| Compound | Eg (eV) |
|---|---|
| Bi3In5 | 0 |
| BiNiO3 | 1.1 |
| Bi2ClIO2 | 1.86 |
| BiOIO3 | 3.2 |
| Lu2O2Bi | 0 |
| Na0.5Bi2.5Nb2O9 | 3.46 |
| LiBi4Nb3O14 | 3.0 |
| Bi1.5Sb0.5YO4Cl | 2.1 |
| Ba5In4Bi5 | 0 |
| BiTeBr | 0.62 |